Cu2MnSnSe4 has a band gap of 0.88 eV.

Another example is MnF2, with a band gap of 9.0 eV.

MnCdTe2 has a 2.1 eV band gap.

Take the band gap of DyMn2O5 to be about 1.78 eV.